Experimental results

formula	value (experimental) [degC]
BeO (P63mc): Temperature at which wurtzite (alpha) BeO transforms to tetragonal P42/mnm (beta) BeO on heating at ambient pressure; the reverse transition lies about 20 degC lower; uncertainty 7 degC	2107
Ni4Mo (I4/m): Order-disorder critical temperature (ordered D1a to disordered fcc) of Ni4Mo with 0.54 wt.% Cr (0.69 at.%) added at a fixed Ni:Mo ratio of 4:1; lowered from 868 degC without Cr	850
ZnSnAs2 (I-42d): Order-disorder temperature of bulk ZnSnAs2 at ambient pressure: on heating, the chalcopyrite order of Zn and Sn (I-42d) gives way to the sphalerite structure (F-43m), with Zn and Sn at random on the cation sites	655
GaFe3 (Fm-3m, polycrystal): Approximate chemical ordering temperature (B2 to D03 order, on cooling at 2 K/min) of Fe73.5Ga12.6Al13.9, a slightly Fe-poor Fe3Ga with about 52% of the Ga replaced by Al	630
Fe3C (Pnma, powder): Ferromagnetic Curie temperature of boron-free cementite Fe3C, the reference for a series in which B replaces C and raises it	210
AlFe3 (Fm-3m, polycrystal): D03 to B2 order-order transition temperature on heating of Fe3Al with 9 at.% Cr replacing Fe (Fe-25Al-9Cr); the temperature itself, not a shift	548
ZnGeAs2 (I-42d): Top of the miscibility gap of Zn1-xCdxGeAs2 (Cd replacing Zn in ZnGeAs2): above this temperature solid solutions exist at every x, and below it the alloy unmixes into Zn-rich and Cd-rich phases	440
TiPd (Pmma): Martensite start temperature (cubic B2 to orthorhombic B19, on cooling) of TiPd with 0.18 at.% Hf in place of Ti (Ti49.82Pd50Hf0.18)	505